Take the band gap of Bi2InNbO7 to be about 2.7 eV. NbMg2 is a metal (E_g = 0 eV). The conduction band of LiNb0.94Ta0.06O3 lies approximately 3.87 eV above its valence band. Take the band gap of niobium pentaiodide (NbI5) to be 1.0 eV. NbSn2 is a metallic conductor, and has no band gap. What is the band gap of niobium-germanium (Nb3Ge)? It has none, as it is a metal.